AgGaSe₂'s bandgap is 1.8 eV. What is the bandgap of CuIn2Se3.5? It is 1.22 eV. For Rb₄GeP₄Se₁₂, the bandgap is 2.0 eV. YbSe exhibits a bandgap of about 1.35 eV. How wide is the bandgap in Cs₂FeP₂Se₆? It's 2.02 eV. Another example is Hf₃SeS₅, with a bandgap of around 1.73 eV. For SnSe₂, the bandgap is around 1.0 eV. With a bandgap of around 2.58 eV, Ba₃SiSe₅ is a semiconductor. The bandgap in As₂Se₃ amounts to approximately 2.1 eV. E_g(Cs₂SnP₂Se₆) = 2.06 eV.